Some typical values of the bandgap are 3.1 eV for La3Ge2S8I, 1.9 eV for LaTaO2N, 4.0 eV for La2NiO4, 3.87 eV for LaTa3O9, 0.26 eV for La2CoIrO6 and 0 eV for LaGe2.